PbO₂ is a semiconductor whose bandgap is 1.7 eV. Consider Ca₃Ti₂O₇, which has a bandgap of approximately 3.94 eV. K0.3MoO3 is a narrow-gap material with a bandgap of 0.15 eV. Take the bandgap of RbMoO₃(IO₃) to be about 3.1 eV. Ca₂CuO₃ is characterized by a bandgap of 1.7 eV. With a bandgap of around 2.48 eV, PbSbO₂I is a semiconductor.